| Compound | Gap (eV) |
|---|---|
| CuAl0.75Ga0.25O2 | 3.17 |
| Ga2SnTa5 | 0 |
| Li0.5Zn0.5Ge1.5Ga0.5N3 | 3.27 |
| GaAs0.6P0.4 | 1.91 |